Reported measurements

AsCl3 (P212121) was studied experimentally, and its melting point equals 257 K. As measured, PtF5 (P21/c) is found to have a melting point of 353 K. As measured, Re (P63/mmc) is found to have a melting point of 3458 K. As measured, NdBr3 (Cmcm) is found to have a melting point of 957 K. Co2SiO4 (Pnma) was studied experimentally, and its melting point equals 1688 K. As measured, AlI3 (P21/c) is found to have a melting point of 461 K. As measured, NO (P21/c) is found to have a melting point of 109.5 K. CF3I (Cmce, powder) was studied experimentally, and its melting point equals 143 K. NaHg2 (P6/mmm) was studied experimentally, and its melting point equals 627 K. TlBiSe2 (R-3m) was studied experimentally, and its melting point equals 995 K. Cr (Im-3m) was studied experimentally, and its melting point equals 2180 K. As measured, GaCuS2 (I-42d) is found to have a melting point of 1513 K.